compound, source, value [1]
"Zn0.84Fe0.16Se (F-43m, zinc-blende (B3)): K0' at zero pressure, Murnaghan fit", measured, 4.12
"B6O (R-3m, powder, trigonal, alpha-B12 structural type, 300 K): B0' from 300 K Vinet equation of state", measured, 6
Mg2Sn (Fm-3m): Mode Grüneisen parameter (-dln ω/dln V) of the Raman-active zone-centre F2g phonon of Mg2Sn under hydrostatic pressure; upper end of the quoted experimental range 0.9-1.34; positive means the mode stiffens on compression, measured, 1.34
"Bi2Te3 (R-3m, alpha, rhombohedral tetradymite): B0' at room pressure, below the electronic topological transition", measured, 10.1
"Si (Fd-3m, 295 K): elastoresistivity coefficient m11 (relative change of the resistivity along [100] per unit of tensile strain along [100], with the other strains zero; positive means that it rises) of n-type silicon, at room temperature", measured, -100.7
"AlN (P63mc, film): Static dielectric constant of AlN in the zinc-blende structure instead of wurtzite; the value itself, not a shift", measured, 8.07
"LaScO3 (Pnma, powder, 295 K): Orthorhombic strain s = 2(b - a)/(a + b), Pbnm axes, of unsubstituted LaScO3 (x = 0 of La1-xYxScO3); s rises as Y replaces La", measured, 0.019
"AgGaSe2 (I-42d): Most negative mode Grüneisen parameter of the transverse acoustic phonons of AgGaSe2 close to the zone centre, under hydrostatic pressure (not biaxial strain); negative means the frequency falls as the crystal is compressed", measured, -10
"BaTiO3 (Amm2, 20 K): Approximate relative permittivity of the rhombohedral R3m phase (the phase below orthorhombic Amm2) at 20 K, along the [111] poling direction; the permittivity itself, not a change, and possibly raised by leftover domain contributions", measured, 40
"B6P (R-3m, powder, 300 K): First pressure derivative of the isothermal bulk modulus of B12P2, dB/dP at 300 K, from a Murnaghan fit to volumes up to 26 GPa with B0 = 192(11) GPa (positive: stiffens under pressure; uncertainty 1.2)", measured, 5.5
"BN (P63/mmc, powder): Pressure derivative dK/dP at zero pressure of the isothermal bulk modulus of hexagonal BN at 298 K, from a Birch-Murnaghan fit up to 6.7 GPa with K0 = 27.6 GPa; positive means stiffening on compression", measured, 10.5
"RuBr3 (Pmmn, powder, beta, chain structure with Ru-Ru dimers, 300 K): B0' from Murnaghan fit of V(P)", measured, 6.5
"Ti (P6/mmm, powder): Axial ratio c/a of omega-Ti compressed to 16 GPa at room temperature. It rises from 0.609 at ambient pressure, because the a axis is more compressible than the c axis (pressure in a diamond-anvil cell, not biaxial strain)", measured, 0.613
"ZrSiO4 (I41/amd, powder): Axial ratio c/a of the zircon-type cell with all Si replaced by Ge (x = 1, ZrGeO4), up from 0.9054 in unsubstituted ZrSiO4", measured, 0.936
"Ni (Fm-3m, (110) face): Critical exponent beta1 with which the surface magnetization of clean Ni(110) falls to zero on warming to the Curie point, M proportional to (1 - T/Tc)^beta1, for 1 - T/Tc from about 0.002 to 0.1 (uncertainty 0.02)", measured, 0.79
"FeSb3 (Im-3, powder, skutterudite (CoAs3 type)): B0' from equation of state fit", measured, 5.3
"RbTaO3 (Amm2, powder, 200 K): Axial ratio c/a of the tetragonal P4mm perovskite phase at 200 K", measured, 1.01
"Ca3Ru2O7 (Cmc21, bilayer Ruddlesden-Popper, orthorhombic Bb2_1m): nu_bc = -eps_c/eps_b, out-of-plane, stress along b", measured, 0.2